Al (Fm-3m, fcc solid solution, 300 K): resistivity increase per at.% Cu in solid solution by measurement -> value 7.6 nOhm m/at.%